Experimental results

| compound | value [A], measured |
|---|---|
| InN (P63mc, film): Mean In-N nearest-neighbour bond length with 89.5% of the In in InN replaced by Ga (uncertainty 0.01 A; 2.15 A in pure InN) | 2.1 |
| LaCrO3 (Pnma, powder): Longer of the two Cr-(O,N) bond lengths to the equatorial (8-fold) anion site in LaCrO2.72N0.28 at room temperature, averaged over the O and N that share the site at random | 1.981 |
| Cu (Fm-3m, film): Change in the (111) interplanar spacing of Cu on dissolving 4.86 at.% Ag, alloy minus pure electrodeposited Cu (2.0827 A); positive means expansion | 0.0112 |
| Fe(SbS2)2 (Pnma): Length of the short chain axis (c in Pnam, b in standard Pnma) at 8.046 GPa hydrostatic pressure and room temperature, down from 3.7632 A at ambient pressure | 3.6855 |